Band gap
- Sr2ZnO2Cl2: 3.66 eV
- BaZnSnSe4: 1.88 eV
- UCo2Zn20: 0 eV
- Zn2In2O5: 2.9 eV
- ZnLu2S4: 3.7 eV
- Cu1.85Zn0.66Cd0.44SnS4.1: 1.41 eV